What is the band gap of Rh2Ga9? It has none, as it is a metal.

Ge10Rh4Y5 is a metal (Eg = 0 eV).

CeRh3B2 is a metal (Eg = 0 eV).

CeRh is a metallic conductor, and has no band gap.

CeRhAl4Si2 is a metal, with no band gap.

LaRhO3 is known to have a band gap of 1.6 eV.